GaHf₂ is a metal (Eg = 0 eV).

Hf₃Ge is metallic, so its band gap is 0 eV.

HfS1.36Se0.64 is known to have a band gap of about 1.66 eV.

The accepted value for the band gap of RbHfCuSe₃ is 1.2 eV.